The band gap in BeTe amounts to 2.8 eV.

Be₅Os is a metallic conductor, and has no band gap.

It takes around 0.95 eV to lift an electron across the band gap of Ba₂FeSbS₅.

Ba₃Ta₂Se₉ possesses a band gap of 1.6 eV.